EuFe2(As0.71P0.29)2 (I4/mmm, tetragonal ThCr2Si2-type) by measurement -> unit cell c = 11.883 Å
Sm2Be2SiO7 (P-421m, powder, 295 K) by measurement -> unit cell a = 7.403 Å
C10H14BrO2 (P21/c, 100 K) by measurement -> unit cell 9.72 Å³ per atom
H11C6SN2ClO (Pca21, 294 K) by measurement -> unit cell a = 14.879 Å, b = 8.921 Å, c = 7.284 Å, 10.99 Å³ per atom
CuFe0.9653Mn0.0347O2 (R-3m, 3-layer polytype) by measurement -> unit cell a = 3.033 Å, c = 17.158 Å
C18H8B2N4O4 (P-1, 173 K) by measurement -> unit cell a = 5.962 Å, b = 6.024 Å, c = 12.686 Å
YVO3 (Pnma) by measurement -> unit cell a = 5.589 Å, b = 7.55 Å, c = 5.282 Å, 11.14 Å³ per atom
AgSbS2 (Fm-3m, 298 K) by measurement -> unit cell a = 5.647 Å
Ag6Te4W3O20 (C2/c, 293 K) by measurement -> unit cell 14.41 Å³ per atom
TmNi2P2 (I4/mmm) by measurement -> unit cell a = 3.823 Å, c = 9.31 Å
Eu(Ga0.67Al0.33)4 (I4/mmm, tetragonal BaAl4-type, 90 K) by measurement -> unit cell a = 4.355 Å
Ca2P2H4O9 (P21/c, 291 K) by measurement -> unit cell 11.10 Å³ per atom
C4S3N5 (P-1, 293 K) by measurement -> unit cell 13.91 Å³ per atom
TaAgSe2O7 (Cmcm, 295 K) by measurement -> unit cell c = 7.272 Å
MgNH16PO10 (Pmn21, orthorhombic struvite, MgNH4PO4.6H2O) by measurement -> unit cell a = 6.965 Å, b = 6.117 Å, c = 11.206 Å
CoSO4 (Cmcm, powder, 298 K) by measurement -> unit cell a = 5.198 Å
C7H5Br2O (P21/c, 293 K) by measurement -> unit cell 12.07 Å³ per atom
Sm2Mo4O15 (P-1) by measurement -> unit cell 15.40 Å³ per atom
Ti0.95Zr0.05NiSn (F-43m, half-Heusler) by measurement -> unit cell a = 5.95 Å
Ba0.604Eu0.387Ti1.01O2.97 (Pm-3m) by measurement -> unit cell a = 3.963 Å
Cr3(PO4)2 (P21/c) by measurement -> unit cell a = 4.964 Å
EuScCuTe3 (Cmcm, orthorhombic KZrCuS3 type, Cmcm setting, 293 K) by measurement -> unit cell a = 4.234 Å, b = 14.156 Å, c = 10.87 Å
La2Co2O5 (Pnma, powder, brownmillerite) by measurement -> unit cell a = 5.445 Å, b = 15.869 Å, c = 5.692 Å
K2CaAs2O7 (P21/c) by measurement -> unit cell 15.85 Å³ per atom